Reported measurements

ZnAg (Pm-3m): Chemical order-disorder temperature (CsCl-type B2 order to disordered bcc) of AgZn with 4% of the Ag atoms replaced by Au (Ag48Zn50Au2), uncertainty 5 deg C; Au raises it from the 233 deg C quoted for Au-free AgZn by measurement -> value 296 deg C
VO2 (P42/mnm, film): Insulator-to-metal (monoclinic to rutile) transition temperature on heating with 11% of the V replaced by Cr, raised from 58.6 deg C in the undoped film (64.5 against 55.3 deg C on cooling) by measurement -> value 70 deg C
ZnAg (Pm-3m): Chemical order-disorder temperature (CsCl-type B2 order to disordered bcc) of Au-free equiatomic AgZn (x = 0), the reference for the 296 deg C found with 4% of the Ag atoms replaced by Au by measurement -> value 233 deg C
Bi2Pt (Pa-3): Temperature at which cubic pyrite-type beta-PtBi2 (Pa-3) transforms on heating to trigonal gamma-PtBi2; the transition is endothermic, with the trigonal form stable above it by measurement -> value 420 deg C
VO2 (P42/mnm, film): Insulator-to-metal (monoclinic to rutile) transition temperature on heating with 6.5% of the V replaced by Cr, raised from 58.6 deg C in the undoped film (59.7 against 55.3 deg C on cooling) by measurement -> value 64.1 deg C